The conduction band of Zr0.2Ti0.8S3 lies around 1.19 eV above its valence band. Cu2CdGeS3.2Se0.8 (Eg = 1.88 eV) is a semiconductor.